What is the bandgap of CaV₂O₄? It is approximately 0.07 eV.

CaMgZnN₂ has a bandgap of approximately 2.45 eV.

ScCuCa0.03O2 is a wide-gap material with a bandgap of about 3.9 eV.

Calcium metastannate has a bandgap of around 4.4 eV.